Bandgap
- Ba2YTaO6: 4.6 eV
- Ba1.724H2.447Cl: 3.1 eV
- Ba5In4Te4S7: 2.13 eV
- Ba3In2O6: 2.8 eV
- BaSnO3: 3.1 eV
- BaNbO(IO3)5: 3.64 eV
- BaLa2ZnO5: 4.7 eV
- BaFe2As2: 0 eV
- KBa2Ta3O10: 3.5 eV
- Ba(CuSe)2: 1.63 eV